What is the band gap of NbNi2Sn? It has none, as it is a metal.

Li4SnS4's band gap is 3.54 eV.

Take the band gap of AlSnBO4 to be about 3.73 eV.

Going from SnS1.2Se0.8 to Cs2Sn0.5Ti0.5Br6, the band gap rises from 1.71 eV to 1.82 eV.

Take the band gap of Sn0.97Ni0.03O2 to be 3.76 eV.

With a band gap of 3.6 eV, SnO2 is a wide-gap material.

The accepted value for the band gap of Cu2CdSnS4 is around 1.38 eV.

It takes 2.47 eV to lift an electron across the band gap of CsInSn2S6.

Another example is Si0.046Ge0.945Sn0.009, with a band gap of about 0.7 eV.